Another example is K2Hg3Sn2S8, with a band gap of about 2.4 eV.

The band gap of KTa0.5Nb0.5O3 is 3.6 eV.

What is the band gap of K2Ag2Sn2S6? It is 2.43 eV.

KCuLa2S6 exhibits a band gap of about 2.4 eV.

It takes about 8.5 eV to lift an electron across the band gap of KCl.

K2BaP2S6 is characterized by a band gap of 4.1 eV.